Some typical values of the band gap are 0 eV for Ti3Se4, 2.1 eV for C4H19Cs19Hg7N4Se19, 1.54 eV for Cu2.06Zn1.02Ge0.57Si0.41Se4, 1.87 eV for Nd4Se3O4, 0.1 eV for Hf0.3Ti0.7Se2, 1.34 eV for Ho4O4Se3, 1.68 eV for CuGaSe2, 2.2 eV for Cu2ZnSiSe4, 2.22 eV for Cu1.93Zn0.98Si1.03Se4 and 1.95 eV for Na8Mn2(Ge2Se6)2.